Sr2GaO3CuS
Band gap: 2.43 eV

CuBi(PSe3)2
Band gap: 1.2 eV